Bandgap
- NaRhO₂: 1.8 eV
- table salt (NaCl): 8.7 eV